Band gap
- OsSbS: 1.2 eV
- Sr3SbN: 1.15 eV
- antimony sulfoiodide (SbSI): 1.84 eV
- KSb: 0.9 eV